UIrGe
Forbidden gap: 0 eV

triniobium germanide
Forbidden gap: 0 eV

CsBa2GeS4Cl
Forbidden gap: 3.33 eV

Cu0.88Ga0.815Ge0.17S2
Forbidden gap: 2.15 eV

Na2GeSe3
Forbidden gap: 2.6 eV

Cu2HgGeS4
Forbidden gap: 1.6 eV